The forbidden gap of ErCrO3 is about 3.28 eV.

PrCrO3 is a wide-gap material. Its forbidden gap is 3.2 eV.